| Material | Band gap (eV) |
|---|---|
| KPb2Br5 | 4.12 |
| K3Sb (α) | 1.1 |
| K2BaSnS4 | 3.09 |
| potassium pentadecaphosphide (KP15) | 1.8 |
| K2Hg3Ge2S8 | 2.7 |
| K2EuGeSe5 | 1.84 |
| potassium vanadium trioxide (KVO3) | 3.1 |
| KGaSnS4 | 2.1 |
| K2Zn3S4 | 3.7 |
| KBiP2S6 | 2.3 |